Table 7. Band gap of some solids
Material	Eg (eV)
PdTl₂	0
K₂PdC₂	2.55